Bi7O5F11 (E_g = 4.05 eV) is a wide-gap material. Bi3Sr has no energy gap: it is a metal. Bismuth sulphide (Bi2S3) exhibits an energy gap of 1.3 eV. The energy gap of Bi0.6Sb1.4Te3 is about 0.18 eV.